LaScO3 (Pnma, powder, 295 K): ScO6 bond-length distortion (mean squared relative deviation of the six Sc-O distances from their mean, average structure) with 40% of the La replaced by Y (0.099e-4 in LaScO3) by measurement -> value 0.119 1e-4